Band gap
- yttrium nickel borocarbide (YNi2B2C): 0 eV
- YCrB4: 0.2 eV